Band-gap energy
- LaRhIn5: 0 eV
- LaNb3O9: 3.22 eV